The band gap of CuInGeSe4 is 1.26 eV.

CaAuIn2 has a band gap of 0 eV. It is a metal.

The accepted value for the band gap of LiInTe2 is about 1.5 eV.

For InGaZnO4, E_g = 3.5 eV.

For Mg2In, the band gap is zero.

What is the band gap of Ga0.6In1.4Se3? It is approximately 2.09 eV.